CsCdTmTe3 is a semiconductor. Its band gap is around 2.01 eV.

Hg5Tl7 is a metal ($E_g$ = 0 eV).

PbTl2 has a band gap of 0 eV. It is a metal.

TlErP2Se6 possesses a band gap of 2.13 eV.